The band gap is 1.35 eV for holmium manganite (HoMnO3) and 2.07 eV for holmium orthoferrite (HoFeO3).